Experimental results

| compound | electron mass [m_e], measured |
|---|---|
| BiTeCl (P63mc, in the basal plane) | 0.191 |
| Pb0.84Sn0.16Se (Fm-3m, 4.2 K) | 0.004 |
| InSb (F-43m) | 0.014 |
| Bi2S3 (Pnma, polycrystal, 3.4e+19 carriers per cm³, 295 K) | 0.76 |
| ZnTe (F-43m) | 0.13 |
| CuCl (F-43m) | 0.43 |
| Cu2O (Pn-3m, cuprite) | 0.99 |
| P (Cmce, orthorhombic black phosphorus, along a) | 1 |
| ZnS (P63mc) | 0.28 |
| GaN (P63mc, doped, in the basal plane, 300 K) | 0.237 |
| PbSe (Fm-3m, longitudinal) | 0.07 |
| InSe (R3m, layered, along c) | 0.081 |